CeCoSi3
Energy gap: 0 eV

Sr3SiO
Energy gap: 0.84 eV